What is the band gap of LaAlGe? It has none, as it is a metal.

YAl2Si2 has no band gap: it is a metal.

For Al2SiO5, $E_g$ = 9.4 eV.

Al(FeB)2 is metallic, so its band gap is 0 eV.

Nb2AlC is a metal, with no band gap.

For PrTi2Al20, the band gap is zero.

The band gap of AlSb is 1.6 eV.

AlPO4 is characterized by a band gap of 8.1 eV.

Zr2Al is a metallic conductor, and has no band gap.

AgAlS2 has a band gap of 3.13 eV.